Bi2Te2S is a narrow-gap material with a band gap of 0.22 eV. BiCuSeO is a semiconductor. Its band gap is around 0.8 eV.